Consider CuNb3O8, which has a band gap of 1.3 eV.

Cu2ZnSnSe4 has a 1.0 eV band gap.

Y0.667Cu3Ti4O12 is a semiconductor. Its band gap is 1.8 eV.

The band gap in Cu6Si6O18 amounts to 3.52 eV.